Forbidden gap
- BaLa₄Ti₄O₁₅: 3.85 eV
- terbium(IV) oxide (TbO₂): 2.0 eV
- Zn₃Pb₃TeV₂O₁₄: 3.68 eV
- Ba₂SrSc₂Cu₂S₂O₅: 3.12 eV